Eu3In2P4
Energy gap: 0.5 eV

In0.821Ga0.179As
Energy gap: 0.54 eV

Ce3PdIn11
Energy gap: 0 eV

La3In
Energy gap: 0 eV